Sn (I41/amd, powder): Approximate volume decrease on going from β-tin to body-centred tetragonal (I4/mmm) tin under pressure at room temperature (transition complete by 12.8 GPa); positive means the I4/mmm phase is denser by measurement -> value 2 %
PbS (Fm-3m, 80 K): Approximate share of trace Sb atoms (at most 1e17 per cm3) that sit on S sites rather than Pb sites in Pb-rich n-type PbS (at least 5e19 electrons per cm3), taken as the relative area of the anion-site line in the 119Sb emission Mössbauer spectrum by measurement -> value 80 %
PbF2 (Fm-3m, powder): Decrease in volume when cubic fluorite (beta) PbF2 transforms to the orthorhombic cotunnite (alpha) phase at 0.61 GPa (positive: the cotunnite phase is smaller) by measurement -> value 8.5 %
Ru (P63/mmc, powder, 300 K): Total relative increase of the c/a axial ratio of hcp Ru on compression from ambient pressure to 150 GPa at room temperature (positive = c/a rises towards the ideal value) by measurement -> value 0.6 %
CsCl (Pm-3m): Increase in sample length when CsCl changes from the CsCl-type to the rocksalt structure on heating, at about 475 degC and ambient pressure (positive means rocksalt is larger; equal to 17.1% in volume) by measurement -> value 5.4 %
MnPSe3 (R-3): Approximate abrupt loss of cell volume (positive = shrinkage) when MnPSe3 is compressed at room temperature through its high-spin to low-spin, semiconductor-to-metal transition; one rounded figure (about 20%) is given for both MnPS3 and MnPSe3 by measurement -> value 20 %
Fe (Fm-3m, film, 1.42 nm, (100) face, 50 K): Compression of the out-of-plane lattice parameter relative to the in-plane one in an 8-monolayer fcc Fe(001) film on Cu(001) at 50 K, +/-0.5; positive means shorter along the film normal by measurement -> value 1.5 %
SrTiO3 (Pm-3m, surface, (100) face, cubic perovskite): SrO termination, change of interlayer distance d12, percent of bulk lattice constant by measurement -> value -5 %
Si (Fd-3m, film): Rise in hole mobility of boron-implanted Si under the biaxial in-plane tension of a Si0.7Ge0.3 underlayer, relative to unstrained Si (positive = higher when strained; lower end of the reported range of about 30-40%; strain value not stated) by measurement -> value 30 %
LaTiO3 (Pm-3m, film): Out-of-plane strain (positive is expansion) of a (001) LaTiO3 film at the greatest in-plane biaxial compression reached, -1.70%, both relative to the cubic cell with c/a = 1 by measurement -> value 1.69 %
GaN (P63mc, 6-layer polytype, film): Strain of the GaN layers along the [11-20] stacking direction, relative to bulk GaN (positive is expansion), in a (11-20) GaN/AlN multilayer with 16 nm GaN wells and about 10 nm AlN barriers; c is clamped by the SiC substrate (-2.8% in GaN) by measurement -> value 1 %
AgBi3S5 (C2/m, 293 K): Share of the octahedral Bi(1) site, in the thick slab, that Sb occupies in AgSb0.34Bi2.66S5 (Sb replaces 11% of all Bi; the square-pyramidal Bi(3) site holds none) by measurement -> value 13 %
RbBr (Fm-3m, powder): Volume decrease of RbBr at the pressure-induced NaCl-type to CsCl-type transition near 4.5 kbar, as a percentage of the NaCl-type volume at the transition (positive means it shrinks) by measurement -> value 13.4 %
Er(MnSi)2 (I4/mmm, powder): Difference in unit-cell volume across the whole La1-xErxMn2Si2 series, given as the decrease from LaMn2Si2 to ErMn2Si2 (100% of the rare-earth site exchanged); positive means that La in place of Er enlarges the cell by measurement -> value 13 %
Fe5SiB2 (I4/mcm, polycrystal, 295 K): Approximate decrease in the room-temperature saturation magnetisation of Fe5SiB2 (138 A m2/kg undoped) when Ge replaces Si, up to nominal Fe5Si0.75Ge0.25B2 (0.10 Ge per formula unit by EDS); a positive number is a decrease by measurement -> value 4 %
Sn (I41/amd): Relative change in volume per atom when β-tin transforms to diamond-structure α-Sn at ambient pressure (positive means expansion) by measurement -> value 27 %
Fe(SbS2)2 (Pnma): Lengthening of the short apical Sb1-S4 bond (2.486 A at ambient pressure) between 0 and 7.41 GPa hydrostatic pressure; positive means longer by measurement -> value 1.82 %
Al2Pt (Fm-3m): Approximate increase of the cubic lattice parameter of fluorite-type PtAl2 alloyed with 25 wt% Cu, relative to pure PtAl2 (positive = expansion; Cu added to PtAl2 at a fixed Pt:Al ratio rather than in place of Al, Cu site not stated) by measurement -> value 0.8 %
LuPO4 (I41/amd): Approximate volume reduction of LuPO4 at the pressure-induced zircon-to-scheelite transition at 19 GPa (positive means the volume shrinks) by measurement -> value 10 %
Li2O (Fm-3m, powder, 295 K): Volume decrease of Li2O on changing from antifluorite (Fm-3m) to anticotunnite (Pnma) near 50 GPa at room temperature, from 17.56 to 16.61 A^3 per formula unit (positive means Pnma is smaller; ±0.8) by measurement -> value 5.4 %
Al2O3 (R-3c, surface, (0001) face, corundum (alpha)): inward relaxation of topmost Al layer, single Al layer termination (1x1); smallest magnitude of the quoted experimental range by measurement -> value -51 %
Pt (Fm-3m, film): Relative change of the cubic lattice constant when 10 at.% of Pt is replaced by Au, against a pure Pt film; positive means expansion by measurement -> value 0.44 %
FeS (P63/mmc, powder): Abrupt relative change of the c axis (NiAs subcell) when NiAs-type (P63/mmc) FeS turns into troilite (P-62c) on cooling through 142 degC; positive means c is longer in troilite by measurement -> value 1 %
InP (F-43m): Approximate share of implanted Er atoms that sit on substitutional In sites in InP, after annealing above the 100-150 °C damage-recovery step (most of the rest are on random sites) by measurement -> value 75 %